Reported measurements

- CsP(HO2)2 (P21): Antiferroelectric ordering (Neel) temperature of CsH2PO4 under 3.6 kbar of hydrostatic compression (not biaxial strain); at 1 bar the order is ferroelectric and sets in at 153 K, so compression lowers the ordering temperature: value (lab-measured) 123 K